It takes approximately 3.7 eV to lift an electron across the gap of LiLaMgWO6. What is the gap of LaNiO3? It has none, as it is a metal.